Sr2GaNbO6 is characterized by a forbidden gap of 3.8 eV.

Sr2WO5 exhibits a forbidden gap of about 4.0 eV.

Sr(ZnGe)2 is a metallic conductor, and has no forbidden gap.

E_g(Sr2SnS5) = 2.38 eV.

SrGe3 has no forbidden gap: it is a metal.

The valence and conduction bands of SrCuO2 are separated by about 1.42 eV.

The forbidden gap of SrPtGe3 is 0 eV, as it is metallic.

The forbidden gap of Sr2ZnSn2OS6 is 3.52 eV.

SrSi6N8 is characterized by a forbidden gap of approximately 3.6 eV.

The forbidden gap of Sr3.00N0.92O0.060Sb1.00 is 1.15 eV.